Table 9. Band gap of some solids
Material	E_g (eV)
AsI₃	2.08
In0.93Ga0.07As	0.48
Mn₂As₄H₃₂S₁₆N₈	2.31
Cs₃BAs₂	1.8
Li0.2Na0.8AsSe2	1.57
InAs	0.36
Hg₃AsSe₄Br	2.1
B₁₂As₂	3.47
Ba₂As₂Se₅	1.45
RuPAs	0.8